Experimental results

| composition | band gap [eV], measured |
|---|---|
| P (Cmce, powder, black phosphorus, microwave conductivity) | 0.36 |
| InSb (F-43m, zinc blende, infrared absorption (FTIR transmission), 300 K) | 0.17 |
| NaVO3 (C2/c, powder, diffuse reflectance (Kubelka-Munk) absorption onset, 295 K) | 3.1 |
| Mg0.45Zn0.55O (P63mc, wurtzite, optical absorption, 300 K) | 4.42 |